Band gap
- BP: 2.0 eV
- MgB₇: 1.9 eV
- YbB₆: 0.3 eV
- LiB₃O₅: 7.78 eV